The accepted value for the energy gap of ZnSe0.5Te0.5 is 2.3 eV.

The valence and conduction bands of ZnCe6Si2S14 are separated by 1.8 eV.

The energy gap is 3.75 eV in Ba2La2Zn(WO6)2, against 3.0 eV in K2ZnTe2.